Bandgap
- ruthenium tetraphosphide (RuP4): 0.38 eV
- URu2Si2: 0 eV
- RuS1.95: 1.36 eV
- Ru7B3: 0 eV
- RuBe2: 0 eV
- RuBi3: 0 eV